Cu1.97Zn0.98Ge0.09Si0.93Se4
Band gap: 2.04 eV

Ag2BaSiSe4
Band gap: 1.83 eV

Ir3Si5
Band gap: 1.2 eV

Si
Band gap: 1.12 eV